| Crystal | $E_g$ (eV) |
|---|---|
| CeOs4P12 | 0.3 |
| CeTmS3 | 1.3 |
| Ce4Sb3 | 0 |
| Ce3Br(SiS4)2 | 2.82 |
| Ce2TeO2 | 2.1 |
| CeGa2 | 0 |
| Ce3Al | 0 |
| CeRh3 | 0 |
| CeCuAl3 | 0 |
| Cu2CeSe3 | 0.22 |